For CsGeB₃O₇, E_g = 5.76 eV. Ge(BiTe₂)₂ is known to have a band gap of about 0.2 eV. GeRh is metallic, so its band gap is 0 eV. The band gap in KYGeS₄ amounts to 3.15 eV. Another example is Cu2GeS1.8Se1.2, with a band gap of 1.43 eV. Consider Cu2GeS1.2Se1.8, which has a band gap of 1.26 eV.